Values from experiment

Task: give the experimental result for Ba0.9Sr0.1MnO3 (R-3m, 9R rhombohedral perovskite, 300 K).
Answer: unit cell a = 5.644 Å, c = 20.897 Å

Task: give the experimental result for Li2TlAu (F-43m).
Answer: unit cell a = 6.549 Å, 17.56 Å³ per atom

Task: give the experimental result for B (R-3m, alpha, rhombohedral, hexagonal setting, 300 K).
Answer: unit cell a = 4.917 Å, c = 12.593 Å

Q: What unit cell has been measured for AsC3S3NF10 (P21/c, 173 K)?
A: 14.79 Å³ per atom.

Task: give the experimental result for TiCo2Sn (Fm-3m, powder, 295 K).
Answer: unit cell a = 6.072 Å

Q: What unit cell has been measured for NiSbSe (P213)?
A: a = 6.087 Å, 18.79 Å³ per atom.

Task: give the experimental result for Gd2Te4SO14 (P-1, 100 K).
Answer: unit cell 14.42 Å³ per atom

Q: What unit cell has been measured for EuAgBi (P63/mmc)?
A: a = 4.877 Å, c = 8.139 Å, 27.94 Å³ per atom.

Q: What unit cell has been measured for CaNdCrO4 (Cmce, 295 K)?
A: b = 11.954 Å.

Q: What unit cell has been measured for Gd5Si2Ge2 (P21/c, monoclinic, b, setting, 300 K)?
A: b = 14.827 Å.

Q: What unit cell has been measured for AlN (P63mc, wurtzite)?
A: c = 4.981 Å.

Q: What unit cell has been measured for Sr4Cl6O (P63mc, 293 K)?
A: a = 9.451 Å, c = 7.204 Å, 25.33 Å³ per atom.